Table 2. Band gap of some solids
Material	Eg (eV)
CuBi₂O₄	1.75
BiSbYO₄Cl	2.35
BaBi₂Nb₂O₉	3.3
BiRh	0